Band gap
- Li2TeS3: 1.95 eV
- LiInSe2: 2.86 eV
- Li2MnSn3S8: 1.28 eV
- Cs2LiYCl6: 7.5 eV